Consider KHgSb, which has an energy gap of 0.2 eV.

It takes 1.97 eV to lift an electron across the energy gap of HgEuGeSe4.

Hg3Te2I2 has an energy gap of 1.93 eV.

Take the energy gap of HgTlS2 to be 1.28 eV.